| Material | E_g (eV) |
|---|---|
| ThS | 0 |
| Pt₃Th₇ | 0 |
| ThIr | 0 |
| Pt₅Th | 0 |
| ThNF | 3.0 |
| Co₃Th₇ | 0 |